AgPbBiTe3 is a narrow-gap material. Its band gap is about 0.28 eV.

Pb2P2Se6 exhibits a band gap of around 1.88 eV.

$E_g$(Pb5Sb4S11) = 1.32 eV.

Consider Cu2PbO2, which has a band gap of about 1.7 eV.

For PbSnF4, $E_g$ = 3.5 eV.

The band gap of Pb9Sb8S21 is 1.5 eV.

TlPb2Br3I2 is a semiconductor with a band gap of 2.53 eV.

Another example is Ga4Pb4GeS12, with a band gap of 2.35 eV.

PbBiO2Br has a band gap of approximately 2.47 eV.

The accepted value for the band gap of Pb2MoO5 is approximately 4.25 eV.